Band gap
- NaSb3F10: 5.0 eV
- Ba2GdSbO6: 4.46 eV
- KHgSb: 0.2 eV
- CrSb: 0 eV